Bandgap
- CdBr2: 4.5 eV
- Cd2BiVO6: 2.78 eV
- Cu2CdGeS0.8Se3.2: 1.45 eV
- Cd0.2595Hg0.7405Te: 0.16 eV
- CdGa2O4: 3.5 eV
- CdI2: 3.5 eV